The band gap of RuAsS (1.2 eV) is narrower than that of Rb7NbAs4 (1.8 eV).